Table 1. Band-gap energy of some solids
Material	$E_g$ (eV)
KTaN₂	2.5
Ti₄AlN₃	0
Sn₃N₄	1.55
Na₂CaV₄O₁₂	2.92